For Fe₂O₃, E_g = 2.2 eV.

Bi₂Mo₃O₁₂ is known to have a bandgap of 2.88 eV.

How wide is the bandgap in LaLuO₃? It's 5.6 eV.

The valence and conduction bands of BaZr0.96Fe0.04O3 are separated by 3.4 eV.